Table 3. Forbidden gap of some solids
Material	Eg (eV)
Ni3ZnN	0
LaNiAl	0
UNi2Si2	0
LiNiPO4	5.1
SrNi2As2	0
La2NiO4	4.0